KCuLa2S6 exhibits a gap of about 2.4 eV. For K3Cu3Th2S7, Eg = 2.49 eV. Na0.35K0.65AsSe2 is known to have a gap of 2.01 eV. KAgCdS2 is a semiconductor with a gap of about 1.92 eV. Consider Na2KSb, which has a gap of around 1.0 eV. For KC6, the gap is zero. KBiFe2O5 possesses a gap of 1.6 eV. K2TiCu2S4 exhibits a gap of about 2.04 eV. The gap in potassium hexaiodotellurate (K2TeI6) amounts to around 1.38 eV. NaK3Sn3Se8 has a gap of about 2.2 eV.